## Al2W (P6422, powder)
Experimental results
bulk modulus: 168 GPa

## FeN (P63/mmc, powder)
Experimental results
bulk modulus: 198 GPa

## CaSe (Fm-3m)
Experimental results
bulk modulus: 51 GPa

## Fe2Mo3O8 (P63mc, powder, 295 K)
Experimental results
bulk modulus: 138.4 GPa

## K (Im-3m)
Experimental results
bulk modulus: 3.4 GPa

## Mo2Ga2C (P63/mmc)
Experimental results
bulk modulus: 139 GPa

## NaFeAs (P4/nmm, powder)
Experimental results
bulk modulus: 52.3 GPa

## CuSbS2 (Pnma)
Experimental results
bulk modulus: 49 GPa

## GeTe (R3m, powder)
Experimental results
bulk modulus: 35 GPa

## HgSe (F-43m)
Experimental results
bulk modulus: 50 GPa

## MgCO3 (R-3c)
Experimental results
bulk modulus: 114.7 GPa

## Ca5P3O12.3Cl0.7H0.3 (P63/m)
Experimental results
bulk modulus: 93.1 GPa

## Zn0.86Be0.14Te (F-43m, zincblende)
Experimental results
bulk modulus: 52.85 GPa

## In2O3 (Ia-3, powder)
Experimental results
bulk modulus: 184 GPa

## SiO2 (P42/mnm, polycrystal)
Experimental results
bulk modulus: 294 GPa

## FeF2 (P42/mnm, 298 K)
Experimental results
bulk modulus: 103.7 GPa

## KF (Fm-3m)
Experimental results
bulk modulus: 32.3 GPa

## Fe4O5 (Cmcm, powder, high-pressure Fe4O5, 300 K)
Experimental results
bulk modulus: 201 GPa

## AlNi3 (Pm-3m)
Experimental results
bulk modulus: 173.9 GPa

## La1.6Eu0.4O3 (P-3m1)
Experimental results
bulk modulus: 113 GPa

## Fe0.9Al0.1VO4 (P2/c)
Experimental results
bulk modulus: 150 GPa

## Cd3As2 (I41/acd, powder, tetragonal phase I, 300 K)
Experimental results
bulk modulus: 54 GPa

## Zn(CN)2 (Pn-3m, powder, cubic, doubly interpenetrating diamondoid, 300 K)
Experimental results
bulk modulus: 34.2 GPa

## Re2C (P63/mmc, powder)
Experimental results
bulk modulus: 405 GPa